Experimental results

## BaAl2O4 (P63, 298 K)
Experimental results
formation enthalpy: -2324 kJ/mol

## Mn2Sb (P4/nmm, give or take 0.015, at 298 K, by direct synthesis calorimetry)
Experimental results
formation enthalpy: -27 kJ/mol

## Bi2O3 (P21/c, 298 K)
Experimental results
formation enthalpy: -570.7 kJ/mol

## YIr2 (Fd-3m, give or take 0.029, by direct-synthesis calorimetry)
Experimental results
formation enthalpy: -178 kJ/mol